For CsYbZnS3, $E_g$ = 2.61 eV.

Fe2Ge2Yb has a band gap of 0 eV. It is a metal.

YbNi2Ge2 is a metal, with no band gap.

LaYbS3 has a band gap of 1.6 eV.